Measured properties

Measurements on Ti0.988Zr0.012O2 (I41/amd, nanostructure, diffuse reflectance) yield a band gap of 3.27 eV.

By experiment, one obtains for Ba0.42Sr0.58Si2 (Pnma, diffuse reflectance) a band gap of 1.17 eV.

Measurements on BaAg2SnSe4 (I222, diffuse reflectance, 298 K) yield a band gap of 1.42 eV.

By experiment, one obtains for CsPbCO3F (P-6m2) a band gap of 4.15 eV.

Measurements on SiO2 (P3121, XPS valence edge plus core-level electron energy loss onset) yield a band gap of 8.6 eV.

By experiment, one obtains for GaSe (P-6m2, few layer, 3 layers, trilayer, scanning tunnelling spectroscopy) a band gap of 2.3 eV.

Measurements on Y2Ti2O5S2 (I4/mmm, powder, Ruddlesden-Popper type layered perovskite, tetragonal, UV-vis diffuse reflectance spectroscopy) yield a band gap of 1.9 eV.

Measurements on La2CuSbS5 (Ima2) yield a band gap of 2.06 eV.

Measurements on TiO2 (Pbca, nanostructure, UV-visible absorption) yield a band gap of 3.38 eV.

By experiment, one obtains for Na3PS4 (P-421c, powder, UV-vis diffuse reflectance) a band gap of 4.05 eV.

By experiment, one obtains for In8S2.82Te12.18 (C2/c, powder, monoclinic, optical measurement) a band gap of 1.12 eV.

By experiment, one obtains for Ti0.074Ga1.926O3 (R-3c, corundum (alpha), UV-vis transmittance) a band gap of 4.88 eV.